Ir2Y
Band gap: 0 eV

Bi2Ir
Band gap: 0 eV

bismuth iridate
Band gap: 0 eV

EuIr2
Band gap: 0 eV